Cd0.245Hg0.755Te (Eg = 0.14 eV) is a narrow-gap material.

For Cd0.2595Hg0.7405Te, Eg = 0.16 eV.

Hg(CNO)₂ possesses a gap of 4.4 eV.

For BaHgGeSe₄, the gap is around 2.49 eV.